Measured properties

[measured] LaCuO3 (R-3c, film, 295 K): Room-temperature Hall hole mobility of a metallic pseudocubic (110) LaCuO3 film under -1.3% biaxial in-plane epitaxial strain (negative is compressive; not uniaxial along [0001]), against 5 cm2/(V s) at +0.8%. Oxygen vacancy content may also differ between the films: value = 34 cm2/(V s)
[measured] C (Fd-3m, 295 K): Typical in-plane carrier mobility at room temperature of bulk hexagonal graphite (P63/mmc), the layered phase of carbon, in place of diamond; the approximate value for graphite itself, not a difference, with about 5e18 per cm3 each of electrons and holes: value = 15000 cm2/(V s)
[measured] GaAs (F-43m): Electron Hall mobility of n-type GaAs at a pressure of 50 kbar (±45 cm2/(V s)), after pressure has moved the electrons from the Γ minimum to the X minima; the value at that pressure, not a change: value = 375 cm2/(V s)